Experimental results

formula, source, standard entropy [J/(mol K)]
"Pd4Se (P-421c, 298.15 K)", lab-measured, 200